PtBiSe has no band gap: it is a metal. It takes 1.66 eV to lift an electron across the band gap of HfS1.36Se0.64.